NaZrCuSe3 has a band gap of about 1.0 eV.

What is the band gap of SrSe? It is approximately 3.81 eV.

Cu3PSe4 possesses a band gap of 1.35 eV.

Pb2TiOF(SeO3)2Cl is characterized by a band gap of approximately 3.34 eV.

The accepted value for the band gap of Ba2As1.25Bi0.75Se5 is approximately 1.37 eV.

It takes 2.43 eV to lift an electron across the band gap of CdGa2Se4.